Cu₂S (chalcocite)
Forbidden gap: 1.2 eV

GeS0.15Se0.85
Forbidden gap: 1.21 eV

GdMo₆S₈
Forbidden gap: 0 eV

SrZnSnS₄
Forbidden gap: 2.83 eV

Cs₂ZnGe₃S₈
Forbidden gap: 3.32 eV

Cs(SbS₂)₂
Forbidden gap: 2.05 eV